For Lu, the gap is zero.

Ba3Lu4O9 is known to have a gap of 5.64 eV.